TiZn2O4 (Fd-3m, polycrystal): Approximate fraction x of the Zn in Zn2TiO4 replaced by Li plus charge-compensating Ti, in (Zn1-x(Li2/3Ti1/3)x)2TiO4, at which the disordered face-centred cubic spinel changes, with rising x, to a cation-ordered primitive cubic spinel; with less Li the host's disordered structure is kept by measurement -> value 0.5 fraction of Zn replaced (x)